Pr₂TeO₆ is characterized by a bandgap of approximately 3.7 eV.

The bandgap of BaBiTe₃ (0.26 eV) is narrower than that of Li₂GeTeO₆ (4.65 eV).

Mn₃TeO₆'s bandgap is approximately 2.6 eV.